Eg(Ca₅Bi₂(NH)₂) = 0.94 eV.

It takes 0.89 eV to lift an electron across the band gap of Sr₃BiN.

The conduction band of Sr₂Si₅N₈ lies 4.68 eV above its valence band.

The valence and conduction bands of Mg₂PN₃ are separated by about 5.0 eV.

The conduction band of C₂₀H₆F₁₂N₂S₂ lies about 2.91 eV above its valence band.

ZnGeGaN₃ has a 3.03 eV band gap.

C₂₈H₂₀F₄N₆ is a semiconductor with a band gap of approximately 0.81 eV.

Eg(CaZn₂N₂) = 1.9 eV.

What is the band gap of Ti₂AlN? It has none, as it is a metal.

CeN has a band gap of 0 eV. It is a metal.